{"formula": "Ta2Pd3Te5 (Pnma, orthorhombic Pnma layered van der Waals, ARPES)", "source": "measured", "band gap [eV]": 0.1}
{"formula": "Ge0.57Sn0.43O2 (P42/mnm, spectroscopic ellipsometry)", "source": "measured", "band gap [eV]": 4.0}
{"formula": "Sb2S0.45Se2.55 (Pnma, optical transmission)", "source": "measured", "band gap [eV]": 1.2}
{"formula": "CoC2(SN)2 (C2/m, powder, diffuse reflectance)", "source": "measured", "band gap [eV]": 3.2}
{"formula": "SnSe (Pnma, polycrystal, 95% dense, UV-Vis-NIR reflectance)", "source": "measured", "band gap [eV]": 0.9}
{"formula": "Cd0.992Ni0.008S (P63mc, film, optical absorption)", "source": "measured", "band gap [eV]": 2.4}
{"formula": "KMnCuTe2 (I4/mmm, diffuse reflectance at room temperature)", "source": "measured", "band gap [eV]": 0.9}
{"formula": "PbTa2V2O11 (Cm, powder, UV-vis diffuse reflectance)", "source": "measured", "band gap [eV]": 2.2}
{"formula": "FeCuO2 (R-3m, optical)", "source": "measured", "band gap [eV]": 1.1}
{"formula": "WO3 (P21/c, nanostructure)", "source": "measured", "band gap [eV]": 2.5}
{"formula": "Cd0.56Zn0.44Se (F-43m, ellipsometry)", "source": "measured", "band gap [eV]": 2.1}
{"formula": "CaTaO2N (Pnma)", "source": "measured", "band gap [eV]": 2.6}
{"formula": "Sb2Se3 (Pnma, film, orthorhombic, UV-visible spectrophotometry)", "source": "measured", "band gap [eV]": 1.3}
{"formula": "H2 (P63/mmc, vacuum-ultraviolet absorption)", "source": "measured", "band gap [eV]": 14.5}
{"formula": "Mg2Si (Fm-3m, extrapolated to 0 K, 0 K)", "source": "measured", "band gap [eV]": 0.8}
{"formula": "CsHgNCl2O3 (P63/mmc)", "source": "measured", "band gap [eV]": 3.1}
{"formula": "NiGa2O4 (Fd-3m, spectroscopic ellipsometry)", "source": "measured", "band gap [eV]": 3.8}
{"formula": "B (R-3m, EELS onset)", "source": "measured", "band gap [eV]": 2.4}
{"formula": "Yb(MnSb)2 (P-3m1, thermal activation of resistance)", "source": "measured", "band gap [eV]": 0.4}
{"formula": "U3Bi4Ni3 (I-43d, Arrhenius fit of resistivity)", "source": "measured", "band gap [eV]": 0.1}
{"formula": "SnO2 (P42/mnm, film, transmittance)", "source": "measured", "band gap [eV]": 3.7}
{"formula": "Ba2TbBiO6 (C2/m, powder, diffuse reflectance)", "source": "measured", "band gap [eV]": 0.9}
{"formula": "Cu0.88Ga0.815Ge0.17S2 (I-42d, diffuse reflectance, 295 K)", "source": "measured", "band gap [eV]": 2.1}
{"formula": "AlN (P63mc, film, optical absorption)", "source": "measured", "band gap [eV]": 6.2}
{"formula": "(NH4)2PtI6 (Fm-3m, cubic vacancy-ordered double perovskite, UV-vis absorption)", "source": "measured", "band gap [eV]": 1.4}
{"formula": "SrCrO4 (P21/c, monazite-type, optical absorption)", "source": "measured", "band gap [eV]": 2.5}
{"formula": "LiNbY0.0076O3 (R3c, optical absorption edge, 298 K)", "source": "measured", "band gap [eV]": 3.6}
{"formula": "TiSe2 (P-3c1, film, 1 layer, ARPES, 10 K)", "source": "measured", "band gap [eV]": 0.2}
{"formula": "Zn0.95Y0.05O (P63mc, film, optical absorption edge)", "source": "measured", "band gap [eV]": 3.2}
{"formula": "Ga0.999Eu0.001N (P63mc, THz emission against excitation wavelength, 295 K)", "source": "measured", "band gap [eV]": 3.4}
{"formula": "Pb2GeSe4 (I-43d, optical)", "source": "measured", "band gap [eV]": 1.4}
{"formula": "Cs2SnIBr5 (Fm-3m, optical absorption edge)", "source": "measured", "band gap [eV]": 2.4}